bismuth tellurium bromide
Band gap: 0.62 eV

CsPbBr0.3Cl2.7
Band gap: 2.86 eV